Laboratory data

Task: give the experimental result for MgCoSiO4 (Pnma, along b, 295 to 1273 K).
Answer: linear thermal expansion coefficient 13 10⁻⁶/K

Task: give the experimental result for HfTa4C5 (Fm-3m, 97.7% dense, 298 to 2273 K).
Answer: linear thermal expansion coefficient 7.2 10⁻⁶/K

Q: What linear thermal expansion coefficient has been measured for Mn2Sb0.93Bi0.07 (P4/nmm, tetragonal Cu2Sb-type, along c, 300 K)?
A: 20 10⁻⁶/K.

Task: give the experimental result for Ti3GeC2 (P63/mmc, polycrystal, 298 to 1473 K).
Answer: linear thermal expansion coefficient 7.8 10⁻⁶/K